RhZr₂ is metallic, so its band gap is 0 eV.

The conduction band of RhI₃ lies 1.2 eV above its valence band.